- Al5HO8 (P63mc, powder, 299 K): unit cell (experimental) a = 5.576 Å, c = 8.772 Å
- PH13C6O3 (P21/m, 203 K): unit cell (experimental) 8.77 Å³ per atom
- Sr2TiO4 (I4/mmm, film, 200 nm): unit cell (experimental) c = 12.63 Å
- BaEr2NiO5 (Immm): unit cell (experimental) a = 3.757 Å, b = 5.737 Å, c = 11.302 Å, 13.53 Å³ per atom
- Gd2Ge2O7 (P1): unit cell (experimental) 13.02 Å³ per atom
- C8H8O4Zn (P-1, 293 K): unit cell (experimental) 9.98 Å³ per atom
- Fe0.5Mg0.5Sb2O4 (P42/mbc, 300 K): unit cell (experimental) a = 8.547 Å, c = 5.919 Å
- Fe (Im-3m, 298 K): unit cell (experimental) a = 2.866 Å, 11.78 Å³ per atom
- BaYbSi4N7 (P63mc, hexagonal BaYbSi4N7 type): unit cell (experimental) a = 6.031 Å, c = 9.82 Å
- TiFe0.5Ru0.5 (Pm-3m): unit cell (experimental) a = 3.034 Å
- NaCa2Al4H8C4ClO20 (P4/nmm): unit cell (experimental) a = 11.198 Å, c = 6.564 Å, 10.29 Å³ per atom
- LaCuSe2 (P21/c): unit cell (experimental) 23.06 Å³ per atom